The energy gap is 0.25 eV for Ag2GeTe3 and 2.55 eV for CsAgPSe3.